The valence and conduction bands of Ca₂Sb₂O₂S₃ are separated by around 2.36 eV.

The forbidden gap of Sb2Se1.5Te1.5 is 0.09 eV.

Pb₇Sb₈S₁₉ is a semiconductor. Its forbidden gap is approximately 1.4 eV.

LaRhSb has a forbidden gap of 0 eV. It is a metal.

The conduction band of Sb₂Os lies 0.2 eV above its valence band.

Another example is Al0.2Ga0.8Sb, with a forbidden gap of 0.94 eV.